GaAs0.5Sb0.5 is a semiconductor whose band gap is around 0.81 eV.

The band gap of SbSn is 0 eV, as it is metallic.

Take the band gap of chromium diantimonide to be about 0.16 eV.

Consider KSb, which has a band gap of 0.9 eV.

With a band gap of approximately 0.7 eV, chromium antimony triselenide is a semiconductor.

For copper antimony diselenide, $E_g$ = 1.1 eV.